Bandgap
- NbAs2: 0 eV
- Nb2O5: 3.4 eV
- Nb3Ir: 0 eV
- CsNbWO6: 3.5 eV
- BaBi2Nb2O9: 3.3 eV
- NbP: 0 eV
- Nb3P: 0 eV
- Hf0.75Nb0.25: 0 eV
- Nb3Ag: 0 eV
- Nb: 0 eV